Eg(Ca3SiO) = 0.87 eV. The valence and conduction bands of Zn2Te3O8 are separated by 3.75 eV. YMO (YMnO3) has a 1.28 eV bandgap. Neodymium tin oxide (Eg = 3.5 eV) is a wide-gap material.